As measured, NaTc12Br25 (P-1, 100 K) is found to have a unit cell of 28.01 Å³ per atom.
ZrC (Fm-3m) was studied experimentally, and its unit cell equals a = 4.692 Å.
SmInAu2 (Fm-3m) was studied experimentally, and its unit cell equals a = 6.973 Å.
CrH12C6N3O12 (R3, 293 K) was studied experimentally, and its unit cell equals a = 7.941 Å, c = 21.519 Å, 11.52 Å³ per atom.
As measured, SrCo2Ge2 (I4/mmm, polycrystal) is found to have a unit cell of a = 4.075 Å, c = 10.681 Å.
As measured, NiH2O2 (P-3m1, 293 K) is found to have a unit cell of a = 3.127 Å, c = 4.606 Å, 7.80 Å³ per atom.
NaY(WO4)2 (I41/a, 300 K) was studied experimentally, and its unit cell equals a = 5.209 Å.
NdZnSi (P6/mmm) was studied experimentally, and its unit cell equals c = 4.174 Å.